Another example is Li₂HgGeSe₄, with an energy gap of 2.27 eV.

Another example is La₃Se₄Cl, with an energy gap of approximately 1.75 eV.

GaV₄Se₈ has an energy gap of 0.17 eV.

Another example is Cu3NbS3.2Se0.8, with an energy gap of around 2.43 eV.

Cu₂BaGeSe₄ is known to have an energy gap of 1.88 eV.

Consider BaHgSe₂, which has an energy gap of around 1.56 eV.